Table 8. Energy gap of some solids
Material	$E_g$ (eV)
As0.72P0.28	0.17
UAs	0
BaFe2As2	0
Hg3AsS4Br	2.43
Ca2CdAs2	1.0
GeAs	0.8